PbTe0.45Se0.35S0.2
Gap: 0.34 eV

Pb4SeBr6
Gap: 1.6 eV

Ag7PbP3S12
Gap: 2.09 eV

PbGa4S7
Gap: 3.08 eV

CsPb2Cl5
Gap: 4.27 eV

PbBiO2Cl
Gap: 2.55 eV

Pd0.5Co0.5
Gap: 0 eV

PdSe
Gap: 0.2 eV

PdTe
Gap: 0 eV

Cs2PdBr6
Gap: 1.6 eV